Some typical values of the band gap are 2.39 eV for La2CrO6, 3.27 eV for TbCrO3, 0 eV for Cr5Si3, 2.5 eV for MnCr2O4, 2.5 eV for CoCr2O4 and 3.21 eV for LaCrO3.